{"formula": "Ba3Cr2O8 (R-3m): Antiferromagnetic exchange constant within the Cr5+ dimers (positive = antiferromagnetic) from susceptibility, with 97% of the Ba replaced by Sr (Ba0.1Sr2.9Cr2O8): 5.04 meV, against earlier values of 2.17 meV for Ba3Cr2O8 and 5.34 meV for Sr3Cr2O8; the change with Sr content is not linear", "source": "lab-measured", "value [meV]": 5.04}
{"formula": "CdTe (F-43m, film, 300 K): Band gap (first heavy-hole to first conduction subband) at 300 K of a (001) superlattice of 32.2 A HgTe wells and 32.7 A Cd-rich barriers, about 10 cation planes each. The barriers are not pure CdTe but Hg(1-x)Cd(x)Te with mean x about 0.55", "source": "lab-measured", "value [meV]": 300}
{"formula": "InCuSe2 (I-42d, film): Thermal activation energy (approximate) of the main capacitance step in CuInSe2, identified with acceptor A3 lying this far above the valence band maximum; the authors tentatively assign this acceptor to the In vacancy", "source": "lab-measured", "value [meV]": 125}
{"formula": "GaSe (P-6m2, 293 K): Shift of the n = 1 exciton absorption peak of GaSe to higher energy (positive = blue shift) at 293 K on electrochemically inserting hydrogen, from none to a nominal 0.4 H per formula unit, far above the dilute limit; the shift reverses at higher content", "source": "lab-measured", "value [meV]": 7}